Table 3. Band gap of some solids
Material	E_g (eV)
PbBr2	4.23
CuTe2Br	1.2
CsSn0.28Ge0.72Br3	2.3
Cs3Bi2I6Br3	2.05
HgBr2	3.6
BiOBr0.125I0.875	1.75
Cs2TeBr4I2	1.73
InBr	2.13
Cs2SnGeBr6	1.9
KBr	7.4